Another example is Cu2ZnGeS4 (orthorhombic), with a gap of approximately 2.1 eV.

Cu0.2Ag0.8InTe2 is a semiconductor whose gap is 0.93 eV.

Cu0.75Ag0.2InTe2 is characterized by a gap of around 0.93 eV.

Eg(CuBaSiTe3) = 1.65 eV.

The conduction band of BaCeCuS3 lies approximately 1.8 eV above its valence band.

The gap of LaNi4Cu is 0 eV, as it is metallic.